It takes about 2.42 eV to lift an electron across the band gap of SrHgGeSe4.

For SrBi2Ta2O9, Eg = 4.0 eV.

The band gap is 4.08 eV in BaSrInO3F, against 2.7 eV in Sr2MgMoO6.

SrCl2 has a wider band gap (7.5 eV) than SrPbO3 (1.76 eV).

The accepted value for the band gap of Sr2WO5 is approximately 4.0 eV.

The band gap is 3.76 eV in SrSn(PO4)2, against 2.88 eV in SrTb2S4.

U3Au3Sn4 has no band gap: it is a metal.